{"formula": "C10H8Br2N2Zn (P-1, 191 K)", "source": "experimental", "unit cell": "12.8 Å³ per atom"}
{"formula": "C5H2S2 (C2221, 293 K)", "source": "experimental", "unit cell": "a = 4.78 Å, b = 13.92 Å, c = 14.7 Å, 13.6 Å³ per atom"}
{"formula": "ZrCuSiP (P4/nmm)", "source": "experimental", "unit cell": "a = 3.57 Å, c = 9.45 Å"}
{"formula": "Li3Cu2SbO6 (C2/m, powder)", "source": "experimental", "unit cell": "a = 5.48 Å, b = 8.72 Å, c = 5.39 Å"}
{"formula": "Li9Al4 (C2/m)", "source": "experimental", "unit cell": "17.1 Å³ per atom"}
{"formula": "HCCl2 (P21/c, 150 K)", "source": "experimental", "unit cell": "18.2 Å³ per atom"}
{"formula": "CaZn2Si2H2O8 (Aea2, 293 K)", "source": "experimental", "unit cell": "a = 12.53 Å, b = 6.31 Å, c = 8.56 Å, 11.3 Å³ per atom"}
{"formula": "Ge0.8Sn0.2Bi2Te4 (R-3m, 300 K)", "source": "experimental", "unit cell": "a = 4.34 Å, c = 41.29 Å"}
{"formula": "CaSi2O5 (C2/c)", "source": "experimental", "unit cell": "10.0 Å³ per atom"}
{"formula": "Pt2Si (I4/mmm)", "source": "experimental", "unit cell": "a = 3.93 Å, c = 5.91 Å"}
{"formula": "C4H14Cl2CoN2O6 (P21/c, 120 K)", "source": "experimental", "unit cell": "a = 9.53 Å"}
{"formula": "Ni2MnIn (Fm-3m, L2_1 Heusler, cubic, 293 K)", "source": "experimental", "unit cell": "a = 6.07 Å"}